Table 8. Bandgap of some solids
Material	$E_g$ (eV)
NbTe₄	0
AgNb0.35Ta0.65O3	3.0
Bi₃TiNbO₉	3.1
NbTe₂	0
LaNb₃O₉	3.22
Ba₅Nb₄O₁₅	3.8